Some typical values of the bandgap are 0 eV for Rh2Y3 and 0 eV for GdRh2Si2.